The valence and conduction bands of LaCd₃P₃ are separated by around 0.73 eV. Sr0.93La0.07TiO3 is characterized by an energy gap of around 3.15 eV.